Fe₂GeS₄
Bandgap: 1.36 eV

Li₂ZnGeSe₄
Bandgap: 2.5 eV

Na₂GeSe₃
Bandgap: 2.6 eV

BaGe₇P₁₂
Bandgap: 1.6 eV

MnAlGe
Bandgap: 0 eV

Mg₂Ge
Bandgap: 0.54 eV

Bi₁₂GeO₂₀
Bandgap: 3.25 eV

PtGe₂
Bandgap: 0 eV

K₂Cu₂GeS₄
Bandgap: 2.3 eV

BaGe₂
Bandgap: 1.0 eV